KC6 is a metal, with no gap. KBiSe2 (alloy) is a semiconductor whose gap is 0.84 eV.